Laboratory data

composition, source, value [degrees C]
"NaCl (Fm-3m): Critical (consolute) temperature of solid-state demixing of rock-salt Na1-xLixCl, at Li fraction x = 0.65, from cooling curves; below it the solid solution separates into Na-rich and Li-rich phases", measured, 314